cerium fluorosulfide (CeSF)
Gap: 2.08 eV

RbPbCO3F
Gap: 4.1 eV